The forbidden gap is 1.04 eV for Cs2TiBr2I4, 3.35 eV for RbTiPO5, 3.2 eV for Sr3Ti2O7, 3.7 eV for MgTiO3, 0 eV for OsTi, 2.5 eV for Fe10Ti10O35, 0.22 eV for MgTi(NiSb)2, 0 eV for Ti, 0 eV for Re24Ti5 and 0.1 eV for Hf0.3Ti0.7Se2.